Ba2Ca(BO2)6's band gap is approximately 6.97 eV. With a band gap of 0.2 eV, YCrB4 is a narrow-gap material. Molybdenum monoboride (MoB) is a metal, with no band gap. Copper(II) metaborate (CuB2O4) is a wide-gap material. Its band gap is 4.0 eV. For YNi4B, the band gap is zero. The valence and conduction bands of B (β-rhombohedral) are separated by about 1.56 eV. What is the band gap of NaB3P2S10? It is 3.42 eV. For hafnium monoboride (HfB), the band gap is zero. The band gap of ThNi2B2C is 0 eV, as it is metallic. Consider ytterbium hexaboride, which has a band gap of 0.3 eV.